Mo6S8 has no band gap: it is a metal.

What is the band gap of LaFS0.11Se0.89? It is 2.23 eV.

For Na6CdS4, $E_g$ = 2.92 eV.

NiS2 has a band gap of 0.27 eV.

LiLa3SnS7 is characterized by a band gap of about 2.4 eV.

GeV4S8 (F-43m) is known to have a band gap of 0.3 eV.

MgY6Si2S14 is known to have a band gap of 2.26 eV.

With a band gap of 1.55 eV, Cu2BaSnSe3S is a semiconductor.

Cu2HgGeS4 and Hg3AsS4Cl have band gaps of 1.6 and 2.41 eV, respectively.